CaPd₂P₂ is metallic, so its band gap is 0 eV. What is the band gap of P₃Pd₇? It has none, as it is a metal. For CaPd₂Ge₂, the band gap is zero. AsPd₂ is a metal (Eg = 0 eV).